PdMn is a metal, with no band gap. Pd₂SnTm is a metal, with no band gap. Cu₃Pd has no band gap: it is a metal. How wide is the band gap in TmSbPd? It's around 0.09 eV. PbSb has a band gap of 0 eV. It is a metal. For Pb₂TiOF(SeO₃)₂Cl, $E_g$ = 3.34 eV. $E_g$(CsPb₂Br₅) = 3.4 eV. RbPb₂Cl₅ is known to have a band gap of around 4.83 eV. PbBr₂ has a band gap of 4.23 eV. The valence and conduction bands of Ga₄Pb₄GeS₁₂ are separated by 2.35 eV.